Al2(FeSi)3 is a narrow-gap material with a band gap of approximately 0.18 eV. Cu2BaSiSe4 is characterized by a band gap of approximately 2.62 eV. LaRhSi3 has no band gap: it is a metal. CeRuSi is a metal ($E_g$ = 0 eV).